Take the bandgap of Ag2ZrF2(SeO3)2 to be about 3.12 eV. How wide is the bandgap in Cd2GaAgS4? It's approximately 2.28 eV.